Measured properties

[measured] CuFe2Ge2 (Pmma, the largest, at about half of the iron atoms, extrapolated to 0 K, by Mössbauer spectroscopy, on a powder, for Fe): hyperfine field = 8.19 T
[measured] CuV2O6 (P-1, at 1.5 K, by zero-field nuclear magnetic resonance, on a powder, for Cu): hyperfine field = 4.56 T
[measured] BaFe2As2 (I4/mmm, in the orthorhombic phase with stripe-type order, by nuclear magnetic resonance, on a single crystal, for As): hyperfine field = 1.5 T
[measured] Gd2Mo2O7 (Fd-3m, roughly, at 0.027 K, by Mössbauer spectroscopy, on a polycrystal, for Gd): hyperfine field = 19.8 T
[measured] EuFe2P2 (I4/mmm, transferred from the ordered europium moments, at 5 K, by Mössbauer spectroscopy, on a polycrystal, for Fe): hyperfine field = 0.97 T
[measured] Co2MnSn (Fm-3m, at 10 K, by Mössbauer spectroscopy, for Sn): hyperfine field = 10.5 T
[measured] LaFeAsO (P4/nmm, at 8 K, by zero-field NMR, for As): hyperfine field = 1.6 T
[measured] Eu (Im-3m, at 4.2 K, by Mössbauer spectroscopy, on a rolled foil, for Eu): hyperfine field = 26.4 T